It takes around 0.3 eV to lift an electron across the forbidden gap of Al2Ru. MoAl3 is a metal (E_g = 0 eV). For Mn2Al3, the forbidden gap is zero. Al has no forbidden gap: it is a metal.